SrLiC3N3O3 (C2/c, 293 K) | experimental | unit cell 10.94 Å³ per atom
TaNO (C2/m, powder) | experimental | unit cell a = 12.931 Å, b = 3.874 Å, c = 6.698 Å
Sr2SnS4 (Ama2) | experimental | unit cell a = 9.977 Å, b = 10.311 Å, c = 7.243 Å, 26.61 Å³ per atom
CaCr2O4 (Pnma) | experimental | unit cell a = 9.094 Å, b = 2.96 Å, c = 10.639 Å, 10.23 Å³ per atom
K2U3Te2O14 (P-1) | experimental | unit cell 16.63 Å³ per atom
BiPd (P63/mmc) | experimental | unit cell a = 4.23 Å, c = 5.69 Å, 22.04 Å³ per atom
Mo0.9Ta0.1Se2 (P63/mmc) | experimental | unit cell a = 3.309 Å, c = 12.83 Å
C4H3O2N2F (P21/c, 150 K) | experimental | unit cell 9.81 Å³ per atom